## SnSe (Pnma, surface, (100) face, orthorhombic (GeS-type, Pnma))
Experimental results
electron affinity: 4.03 eV

## GaN (P63mc, surface, (0001) face, wurtzite)
Experimental results
electron affinity: 3.2 eV